The gap is 1.55 eV for Cu2PbGeS4 and 3.9 eV for Cs4PbBr6.